Band gap
- Pb₃Na: 0 eV
- Rb₄Pb(PSe₄)₂: 2.22 eV
- Pb3.0SBr2.6I1.5: 2.33 eV
- PbSnF₄: 3.5 eV